CuTe₂I possesses a band gap of around 1.2 eV. Pd₃Te is a metallic conductor, and has no band gap. Bismuth(III) telluride possesses a band gap of 0.15 eV. With a band gap of around 2.63 eV, Hg₃Te₂Cl₂ is a semiconductor. CuIn₅Te₈ has a wider band gap (0.94 eV) than PbTe0.65Se0.35 (0.3 eV). The band gap is 2.8 eV in beryllium telluride (BeTe), against 0.76 eV in SnSe0.9Te0.1. Bi1.5Sb0.5Te1.7Se1.3 has a 0.24 eV band gap. Pb0.93Sn0.07Te (Eg = 0.16 eV) is a narrow-gap material.